K2CdSnS4 is a semiconductor with a band gap of approximately 2.2 eV. Li6PS5Cl is a wide-gap material whose band gap is 3.88 eV. How wide is the band gap in Tl2Sn(AsS3)2? It's 1.68 eV. Re6S8Br2 exhibits a band gap of 1.7 eV. The accepted value for the band gap of TlS2 is approximately 1.4 eV. Copper tantalum sulfide is known to have a band gap of 2.75 eV. For Nb2CS2, the band gap is zero. Take the band gap of Ga4Pb4GeS12 to be 2.35 eV. EuErCuS3 is a semiconductor. Its band gap is 1.93 eV. CdSnSCl2 has a 2.87 eV band gap.